{"formula": "CsC4O4N3H2 (P21/c, 298 K)", "source": "experimental", "unit cell": "12.92 Å³ per atom"}
{"formula": "Ce2CuGa12 (P4/nbm, 298 K)", "source": "experimental", "unit cell": "c = 15.375 Å"}